Table 5. Band gap of some solids
Material	Eg (eV)
Nb3Bi	0
Bi2Pd(SeO3)4	2.06